Band gap
- AgBiO3: 0.87 eV
- LaScO3: 6.0 eV